Cs2TeBr6 has a forbidden gap of about 2.2 eV.

USbTe is metallic, so its forbidden gap is 0 eV.

How wide is the forbidden gap in Zn3Pb3TeV2O14? It's approximately 3.68 eV.

Zn2Te3O8 is a wide-gap material whose forbidden gap is 3.75 eV.

What is the forbidden gap of Ag2Mo3Te3O16? It is 2.85 eV.

Another example is Hg3Te2Cl2, with a forbidden gap of around 2.63 eV.